| Compound | Bandgap (eV) |
|---|---|
| FeNb2O6 | 2.08 |
| Nb2Se3 | 0 |